Laboratory data

formula, source, unit cell
"Na8CeSi6O18 (R-3m, 296 K)", lab-measured, "a = 10.442 Å, c = 13.216 Å, 12.61 Å³ per atom"
NiSe (R3m), lab-measured, "a = 10.01 Å, c = 3.28 Å"
Tl3AgI5 (P-62c), lab-measured, "a = 10.48 Å, c = 13.415 Å, 35.44 Å³ per atom"
"CuS2 (P21, 293 K)", lab-measured, 15.46 Å³ per atom
Fe2H4O2F5 (Imma), lab-measured, "a = 7.469 Å, b = 10.927 Å, c = 6.602 Å, 10.36 Å³ per atom"
"Ba3NiNb2O9 (P-3m1, powder, 2 K)", lab-measured, "a = 5.755 Å, c = 7.065 Å"
BaHoFe2O5 (P4/mmm), lab-measured, "a = 3.926 Å, c = 7.562 Å, 12.95 Å³ per atom"
CsSn2Br5 (I4/mcm), lab-measured, "a = 8.483 Å, c = 15.28 Å"
NaMoF6 (Fm-3m), lab-measured, "a = 8.194 Å, 17.19 Å³ per atom"
"H4C6SN3O3F9 (P21/c, 100 K)", lab-measured, 12.43 Å³ per atom
Na6Sn2S7 (C2/c), lab-measured, "a = 9.395 Å, b = 10.719 Å, c = 15.671 Å"
"ErI3 (R-3, powder)", lab-measured, c = 20.78 Å
LaSCl (Pbcm), lab-measured, "a = 6.802 Å, b = 7.053 Å, c = 42.037 Å, 28.01 Å³ per atom"
Sb3Br2F16 (C2/c), lab-measured, 17.82 Å³ per atom
"SrPbO3 (Pnma, powder, 298 K)", lab-measured, a = 5.955 Å
BaCuP (P63/mmc), lab-measured, c = 9.006 Å